The band gap in CsAl0.33W1.67O6 amounts to 3.5 eV. The band gap of Cs2AgBr2I (3.53 eV) is narrower than that of caesium iodide (CsI) (6.2 eV). Lithium cesium molybdate is a wide-gap material. Its band gap is approximately 4.2 eV. Caesium triiodide is a semiconductor. Its band gap is 1.79 eV. Cs3Bi2Br4.44I4.56 exhibits a band gap of around 2.13 eV. Eg(cesium tin trichloride (CsSnCl3)) = 2.8 eV. CsGaSe3 exhibits a band gap of 2.17 eV. Cs2SnCl5.11Br0.89 exhibits a band gap of approximately 4.42 eV. For CsCuCe2S6, the band gap is 2.0 eV.